| Compound | $E_g$ (eV) |
|---|---|
| K2PdBr4 | 1.82 |
| KY(WO4)2 | 4.3 |